RbHgSbSe3
Bandgap: 1.75 eV

Rb7NbAs4
Bandgap: 1.8 eV

ReSi1.75
Bandgap: 0.15 eV

C2ReW
Bandgap: 0 eV